{"formula": "SnBi2.5Sb1.5Te7 (P-3m1, 97% dense, 1.9e+20 carriers per cm³, Hall, 295 K)", "source": "experimental", "hole mobility [cm²/(V s)]": 30}
{"formula": "CaAsAu (P63/mmc, Hall, 300 K)", "source": "experimental", "hole mobility [cm²/(V s)]": 155}
{"formula": "Se (P21/c, drift, 295 K)", "source": "experimental", "hole mobility [cm²/(V s)]": 0.2}
{"formula": "SiBiTe3 (R-3, polycrystal, 9.8e+18 carriers per cm³, Hall, 295 K)", "source": "experimental", "hole mobility [cm²/(V s)]": 57}
{"formula": "CuInTe2 (I-42d, polycrystal, 7e+17 carriers per cm³, Hall, 295 K)", "source": "experimental", "hole mobility [cm²/(V s)]": 109}
{"formula": "GaSb (F-43m, 9.5e+17 carriers per cm³, Hall, 295 K)", "source": "experimental", "hole mobility [cm²/(V s)]": 275}
{"formula": "CeRu4P12 (Im-3, polycrystal, 87.1% dense, 7.2e+19 carriers per cm³, Hall, 295 K)", "source": "experimental", "hole mobility [cm²/(V s)]": 7.8}
{"formula": "FeSe1.6S0.4 (Pnnm, 98.3% dense, 1.9e+19 carriers per cm³, Hall, 300 K)", "source": "experimental", "hole mobility [cm²/(V s)]": 5.97}
{"formula": "Pb0.61Sn0.39Se (Fm-3m, 2.2e+18 carriers per cm³, Hall, 300 K)", "source": "experimental", "hole mobility [cm²/(V s)]": 1600}
{"formula": "CdSiAs2 (I-42d, 295 K)", "source": "experimental", "hole mobility [cm²/(V s)]": 500}